Table 4. Band gap of some solids
Material	Eg (eV)
BiI	0.14
SnSe0.67S0.3I0.03	0.97